The band gap is 3.8 eV for Cs3Cu2I5, 1.11 eV for Ag3SI (β), 1.11 eV for Rb2Au2I6, 6.2 eV for CsI, 1.93 eV for Hg3Te2I2 and 1.79 eV for CsI3.